What is the gap of HgBi₂S₄? It is approximately 1.41 eV. Bi₃Fe is a metal, with no gap.